The accepted value for the band gap of SnO2 is 3.6 eV.

CuTaO3 has a wider band gap (2.23 eV) than Ag3AsO4 (1.55 eV).

KOs2O6 is metallic, so its band gap is 0 eV.

With a band gap of 1.8 eV, CuBi(WO4)2 is a semiconductor.

The band gap of Ti0.9375V0.0625O2 is 2.91 eV.

The band gap of Pb3O4 (2.14 eV) is narrower than that of MgSn(OH)6 (4.09 eV).

Sr3Fe2Cl2O5 is known to have a band gap of 2.2 eV.

It takes 4.0 eV to lift an electron across the band gap of CuB2O4.